Zn0.33Cd0.67Se exhibits a band gap of 1.99 eV. ZnCu1.6Ag0.4SnSe4 is a semiconductor whose band gap is about 0.95 eV. V₂Zn₃O₈ is a semiconductor. Its band gap is around 2.96 eV. ZnS₂'s band gap is about 2.7 eV.